For As0.72P0.28, Eg = 0.17 eV. MoNiP is metallic, so its gap is 0 eV. Ag7PbP3S12 is characterized by a gap of 2.09 eV. LaRu4P12 is a metallic conductor, and has no gap. Eg(cobalt triphosphide) = 0.43 eV. P2Pd3S8 is a semiconductor with a gap of about 2.12 eV. Another example is Cs3AuP2Se8, with a gap of 2.24 eV. How wide is the gap in palladium diphosphide (PdP2)? It's around 0.65 eV. LaCo2P2 is a metal, with no gap. Silicon diphosphide is known to have a gap of around 2.0 eV.